LaCuGa3 has no band gap: it is a metal. With a band gap of around 1.93 eV, thallium gallium diselenide (TlGaSe2) is a semiconductor. In1.6Ga0.4HgSe4 possesses a band gap of around 1.69 eV. Cu0.65Ga0.615Ge0.375S2 is a semiconductor. Its band gap is about 2.36 eV.